Reported measurements

Task: give the experimental result for Ho2Ni12P7 (P-6, of the Ho moments, in a collinear pattern, by neutron diffraction, on a powder, at low temperature, for Ho).
Answer: magnetic order antiferromagnetic

Task: give the experimental result for BaCu2Si2O7 (Pnma, orthorhombic).
Answer: magnetic order antiferromagnetic

Task: give the experimental result for UCoAl (P-62m).
Answer: magnetic order none

Q: What magnetic order has been measured for Ni3B2O6 (Pnnm, at 6 K, by neutron diffraction, on a powder)?
A: antiferromagnetic.

Task: give the experimental result for BeCr2O4 (Pnma, in a cycloid with a period of about 65 Å, at 2 K, by neutron diffraction, on a powder).
Answer: magnetic order antiferromagnetic

Task: give the experimental result for BaMnSb2 (I4/mmm, in a G-type pattern, at 4 K, by neutron diffraction, on a single crystal).
Answer: magnetic order antiferromagnetic

Task: give the experimental result for Na2PrO3 (Fddd, powder, beta, orthorhombic hyperhoneycomb, 1.4 K).
Answer: magnetic order antiferromagnetic

Q: What magnetic order has been measured for Ni2MnGe (Fm-3m, L2_1 Heusler, cubic)?
A: ferromagnetic.

Q: What magnetic order has been measured for GaHo (Cmcm, at 3 K, by neutron diffraction, on a powder)?
A: ferromagnetic.

Task: give the experimental result for Tb2S3 (Pnma, by neutron diffraction, at low temperature).
Answer: magnetic order antiferromagnetic

Task: give the experimental result for GdPdBi (F-43m, down to 1.7 K, by magnetic susceptibility, on a polycrystal).
Answer: magnetic order antiferromagnetic

Task: give the experimental result for C3Cr2Er2 (C2/m, of the Er moments, in two coexisting commensurate patterns, at 1.7 K, by neutron diffraction, on a powder, for Er).
Answer: magnetic order antiferromagnetic